The band gap of Y2Ni7 is 0 eV, as it is metallic.

What is the band gap of UNi2? It has none, as it is a metal.

The conduction band of Ni3(PO4)2 lies about 4.74 eV above its valence band.

YNi4B has no band gap: it is a metal.

LaNiSi is metallic, so its band gap is 0 eV.

Ni3P has no band gap: it is a metal.

CeNi2Si2 is a metallic conductor, and has no band gap.

NiNb3S6 has no band gap: it is a metal.

What is the band gap of BaNi2P2? It has none, as it is a metal.

For Ni3V2O8, the band gap is 2.29 eV.